Values from experiment

Q: What unit cell has been measured for FeNbO4 (P42/mnm)?
A: c = 3.05 Å.

Q: What unit cell has been measured for ZnSiH24C6N6F6 (P6322, 93 K)?
A: a = 9.192 Å, c = 9.755 Å, 8.11 Å³ per atom.

Task: give the experimental result for CdH7C6I2NO (P-1, 293 K).
Answer: unit cell 15.22 Å³ per atom

Q: What unit cell has been measured for Cs2AgNbSe4 (Fddd)?
A: c = 25.25 Å.